| Material | Bandgap (eV) |
|---|---|
| RhTeCl | 0.7 |
| NiTe2 | 0 |
| BeTe | 2.8 |
| Sb1.97Cr0.03Te3 | 0.17 |
| UAsTe | 0 |
| RbCuTeS3 | 1.95 |